Laboratory data

MnCO3 (R-3c, by adiabatic calorimetry, on natural crystals) | lab-measured | Néel temperature 34.3 K
K2CuSO4Cl2 (Pnma, from the heat capacity, on a single crystal) | lab-measured | Néel temperature 0.077 K
AuCrS2 (R-3m) | lab-measured | Néel temperature 47 K
K2MnSe2O6 (R-3m, roughly, from the magnetic susceptibility, on a single crystal) | lab-measured | Néel temperature 4 K
Sr2MnSi2O7 (P-421m) | lab-measured | Néel temperature 3.4 K
Sc2MnS4 (Fd-3m, roughly) | lab-measured | Néel temperature 2.3 K
TmCrO3 (Pnma, of the Cr moments, by magnetic susceptibility, on a polycrystal, for Cr) | lab-measured | Néel temperature 125 K
C2RhU2 (I4/mmm, by specific heat and susceptibility, on a polycrystal) | lab-measured | Néel temperature 21.6 K